CoHf₂
Band gap: 0 eV

Ca₃Co₄Sn₁₃
Band gap: 0 eV

cobalt aluminide
Band gap: 0 eV

CeCoSi₃
Band gap: 0 eV

dicobalt germanide
Band gap: 0 eV

NdCoAsO
Band gap: 0 eV